Cs2AgTlBr6
Bandgap: 0.95 eV

AgBiSe2
Bandgap: 0.6 eV

Ag3SI (β)
Bandgap: 1.11 eV

Ag2BaSiSe4
Bandgap: 1.83 eV

AgIn(WO4)2
Bandgap: 3.12 eV

Ag6HgSiSe6
Bandgap: 1.0 eV